NdCuO2 has a 3.14 eV bandgap. Li2La2Ti3O10 is a wide-gap material with a bandgap of approximately 3.64 eV. Lithium cobalt(II) phosphate (LiCoPO4) (Eg = 4.6 eV) is a wide-gap material. Tetratitanium heptaoxide (Eg = 0.25 eV) is a narrow-gap material. Sn0.97Ni0.03O2's bandgap is 3.76 eV. Nb5OPt3 has no bandgap: it is a metal.